| Compound | Band gap (eV) |
|---|---|
| CsYbZnS3 | 2.61 |
| ZnCu1.6Ag0.4SnSe4 | 0.95 |